Values from experiment

compound, source, Knoop hardness [GPa]
"CaF2 (Fm-3m, load 4.9 N)", measured, 1.55
BeO (P63mc), measured, 13
"Cu3Sn (Cmcm, polycrystal, load 0.098 N)", measured, 5.44
"La3Ga5SiO14 (P321, (0001) face, load 0.49 N)", measured, 7.01
InSb (F-43m), measured, 2.16
"La3Ga5SiO14 (P321, (0001) face, load 0.49 N)", measured, 7.35
"KCl (Fm-3m, load 1.96 N)", measured, 0.0912